For Mn2Al3, the energy gap is zero. The valence and conduction bands of MnCdTe2 are separated by 2.1 eV. Yb(MnSb)2 has a 0.4 eV energy gap. Lu2NiMnO6 exhibits an energy gap of around 1.56 eV. Another example is MnCd4Te5, with an energy gap of 1.72 eV. Mn5Si3 is a metal (Eg = 0 eV).